Reported measurements

Researchers measured Pt0.259Rh0.741 (Fm-3m) and found that its Vickers hardness is 1.16 GPa.
Researchers measured Ag2Se (P212121, polycrystal, load 2.94 N) and found that its Vickers hardness is 0.429 GPa.
Researchers measured Na3AlF6 (P21/c, load 0.49 N) and found that its Vickers hardness is 2.8 GPa.
Researchers measured ScAl3 (Pm-3m, polycrystal, load 1.96 N) and found that its Vickers hardness is 1.19 GPa.
Researchers measured V11Ge8 (Pnma, polycrystal) and found that its Vickers hardness is 7 GPa.
Researchers measured Zr1.02Sc0.98Al6 (Pm-3m, load 1.96 N) and found that its Vickers hardness is 1.21 GPa.
When HfB2 (P6/mmm) is measured, the Vickers hardness is 21.5 GPa.
Researchers measured TiC (Fm-3m) and found that its Vickers hardness is 29.4 GPa.
When TiAl(CrC)2 (P63/mmc, polycrystal, 97.5% dense, load 19.61 N) is measured, the Vickers hardness is 7.62 GPa.
When Tl3AsS3 (R3m, load 0.49 N) is measured, the Vickers hardness is 0.385 GPa.
When Ag2Se (P212121, polycrystal, load 2.94 N) is measured, the Vickers hardness is 0.343 GPa.
When Cu3Se2 (P-421m, load 0.98 N) is measured, the Vickers hardness is 0.981 GPa.
Researchers measured Ti5Si3 (P63/mcm, polycrystal) and found that its Vickers hardness is 12.5 GPa.
Researchers measured KBr (Fm-3m) and found that its Vickers hardness is 0.1 GPa.
Researchers measured InP (F-43m) and found that its Vickers hardness is 4.2 GPa.
When Ti1.08Cr1.92 (Fd-3m, load 4.9 N) is measured, the Vickers hardness is 8.73 GPa.